What is the band gap of Ba2YInSe5? It is approximately 2.31 eV. What is the band gap of Cs2SnP2Se6? It is approximately 2.06 eV. Tl4GeSe4 is a semiconductor with a band gap of 1.6 eV. The valence and conduction bands of TlSbSe2 are separated by around 0.82 eV.